Table 6. Band gap of some solids
Material	Eg (eV)
AlSnBO₄	3.73
CsAl0.33W1.67O6	3.5